Experimental results

La2Mn2Se2O3 (I4/mmm, 100 K) | lab-measured | unit cell a = 4.13 Å, c = 18.81 Å